The accepted value for the band gap of gadolinium stannate is approximately 4.9 eV.

The band gap of Nb3Sn2 is 0 eV, as it is metallic.

Sr2SnS3F2 is known to have a band gap of 3.06 eV.

The band gap of Sr2SnSe3F2 is 2.24 eV.